Bandgap
- CdYb₂S₄: 2.5 eV
- YbNi₄P₂: 0 eV
- YbNi₂: 0 eV
- YbCuGe: 0 eV
- AuZn₃: 0 eV
- Li0.1Zn0.9Ge1.1Ga0.9N3: 3.1 eV